Experimental results

Ga2S3 (Cc, 820 K): Solubility limit of In2S3 in monoclinic (Cc) Ga2S3 at 820 K: the largest share of Ga replaced by In for which the alloy keeps the host's structure | lab-measured | value 17 mol% In2S3